Silver(I) chromate (Ag2CrO4) has a 1.8 eV bandgap. Bismuth iridate (Bi2Ir2O7) is a metallic conductor, and has no bandgap.